| Crystal | Gap (eV) |
|---|---|
| calcium indium sulfide (CaIn2S4) | 1.98 |
| calcium monotelluride (CaTe) | 4.1 |
| Ca2CdP2 | 1.98 |
| calcium iodide (CaI2) | 6.0 |
| Ca4Bi6O13 | 2.82 |
| calcium bismuth niobate | 3.46 |